It takes 0.46 eV to lift an electron across the band gap of dicalcium plumbide (Ca₂Pb). What is the band gap of Pb₃Th? It has none, as it is a metal. It takes around 0.19 eV to lift an electron across the band gap of Tl₄PbTe₃. Pb₇S₂Br₁₀ has a band gap of approximately 2.0 eV. The band gap of Ag₂PbGeS₄ (1.68 eV) is narrower than that of Na₈Pb₂(Ge₂S₆)₂ (2.43 eV).